Table 2. Band-gap energy of some solids
Material	$E_g$ (eV)
RbPAuSe3	1.95
Ta3Au	0